Band gap
- Ba3ScInO5Cu2S2: 2.41 eV
- MgWO4: 4.06 eV